For Sb2Zr3, the band gap is zero.

Zr2Co is a metal, with no band gap.

The band gap of zirconium titanate is 3.65 eV.

BaZr0.84Fe0.16O3 is a semiconductor whose band gap is 3.0 eV.